Some typical values of the energy gap are 3.02 eV for Sr0.95La0.05TiO3 and 2.3 eV for CdFe2O4.